Reported measurements

| formula | unit cell, lab-measured |
|---|---|
| CrAg3ClO4 (P4/nmm, 293 K) | a = 7.39 Å, c = 5.31 Å, 16.1 Å³ per atom |
| BaMgGe (P4/nmm) | a = 4.64 Å, c = 7.92 Å, 28.4 Å³ per atom |
| C16H28N2O2 (P21/c, 150 K) | a = 10.42 Å, b = 5.26 Å, c = 15.22 Å |
| H7C2SNO3 (P21/c, 150 K) | 8.6 Å³ per atom |
| Ba0.996La0.004Ti0.997Fe0.003O3 (P4mm, doped, tetragonal perovskite, 300 K) | a = 3.99 Å, c = 4.03 Å |
| CeB5BrO11 (P21/c, 100 K) | 14.6 Å³ per atom |
| MnInGaTe4 (I-42m) | a = 6.1 Å, c = 12.18 Å |
| Al2Ru (Fddd, ceramic, orthorhombic TiSi2 type) | a = 8.01 Å, b = 4.72 Å, c = 8.79 Å |
| YbSi3 (I4/mmm, 293 K) | a = 7.17 Å, c = 10.66 Å, 17.1 Å³ per atom |
| Zr0.852Y0.148O1.926 (Fm-3m, 295 K) | a = 5.13 Å |
| NbH4C2Br4O2 (Pca21, 296 K) | a = 13.64 Å, b = 9.69 Å, c = 13.92 Å, 17.7 Å³ per atom |
| SrEr2O4 (Pnma, powder, CaFe2O4-type orthorhombic, Pnam setting, 15 K) | a = 10.02 Å, b = 11.85 Å, c = 3.38 Å |
| Mo0.768Ti0.032B2 (P6/mmm) | a = 3.04 Å, c = 3.15 Å |
| UNi2Si2 (I4/mmm) | a = 3.97 Å |
| InTaO4 (P2/c, powder) | a = 4.83 Å, b = 5.78 Å, c = 5.16 Å |
| K3TmV2O8 (P-3m1, 293 K) | a = 5.88 Å, c = 7.61 Å |